{"formula": "BHO2 (P21/c, 183 K)", "source": "measured", "unit cell": "8.79 Å³ per atom"}
{"formula": "BaNa2Al4Si4O16 (Iba2)", "source": "measured", "unit cell": "a = 8.507 Å, b = 9.981 Å, c = 16.748 Å, 13.17 Å³ per atom"}
{"formula": "EuP3C3NClO13 (Cc, 298 K)", "source": "measured", "unit cell": "17.40 Å³ per atom"}
{"formula": "Li2Cu0.955Fe0.03O2 (Immm)", "source": "measured", "unit cell": "a = 3.655 Å, b = 2.858 Å, c = 9.378 Å"}
{"formula": "In8S2.82Te12.18 (C2/c, monoclinic, 100 K)", "source": "measured", "unit cell": "a = 14.294 Å, b = 14.309 Å, c = 14.155 Å"}
{"formula": "C12H10S (P21, 300 K)", "source": "measured", "unit cell": "10.37 Å³ per atom"}
{"formula": "K3ScMo3O12 (Pca21)", "source": "measured", "unit cell": "a = 10.867 Å, b = 9.327 Å, c = 13.635 Å, 18.18 Å³ per atom"}
{"formula": "Ca4P2O (I4/mmm)", "source": "measured", "unit cell": "a = 4.497 Å"}
{"formula": "Sr2MnMoO6 (P21/c)", "source": "measured", "unit cell": "12.81 Å³ per atom"}
{"formula": "C16H11BrO (P-1, 153 K)", "source": "measured", "unit cell": "10.48 Å³ per atom"}
{"formula": "NaLi2N (P6/mmm)", "source": "measured", "unit cell": "a = 3.65 Å, c = 4.6 Å, 13.27 Å³ per atom"}
{"formula": "GdCrO4 (I41/amd)", "source": "measured", "unit cell": "a = 7.204 Å, c = 6.315 Å, 13.66 Å³ per atom"}
{"formula": "C14H6AgN7O3 (Cm, 160 K)", "source": "measured", "unit cell": "12.34 Å³ per atom"}
{"formula": "SrCo2(PO4)2 (P-1)", "source": "measured", "unit cell": "a = 5.014 Å, b = 8.639 Å"}
{"formula": "YNi2Si2 (I4/mmm, powder)", "source": "measured", "unit cell": "a = 3.963 Å, c = 9.544 Å"}
{"formula": "B11H6NO18 (C2/c, 296 K)", "source": "measured", "unit cell": "10.35 Å³ per atom"}